Zn3GaInS6
Band gap: 3.26 eV

FeGa2.634Al0.366
Band gap: 0.4 eV